formula	unit cell (experimental)
BaNaGaS3 (Pnma, 296 K)	a = 19.63 Å, b = 8.851 Å, c = 6.869 Å, 24.86 Å³ per atom
Bi0.9Sr0.1FeO3 (R3c, nanostructure)	a = 5.576 Å, c = 13.846 Å